Some typical values of the bandgap are 0.32 eV for PbBi2Se4, 1.8 eV for ZnBi2O6, 0.4 eV for TlBiS2, 2.17 eV for LaBiFe2O6, 2.45 eV for Cs3Bi0.8Sb1.2Br9 and 3.1 eV for Bi3TiNbO9.